For BaBiClO₂, the bandgap is 3.71 eV. Zn₂NCl ($E_g$ = 3.21 eV) is a wide-gap material. The valence and conduction bands of Li₆PS₅Cl are separated by approximately 3.88 eV. For RbPb₂Cl₅, $E_g$ = 4.83 eV. NiCl₂ has a wider bandgap (4.7 eV) than CsPbBr2.4Cl0.6 (2.41 eV). The bandgap of Te₃Cl₂ is about 1.52 eV. The valence and conduction bands of CsPb2Cl1.77Br3.23 are separated by around 3.91 eV. For RbGeCl₃, $E_g$ = 3.9 eV. CuAlCl₄ has a 4.39 eV bandgap.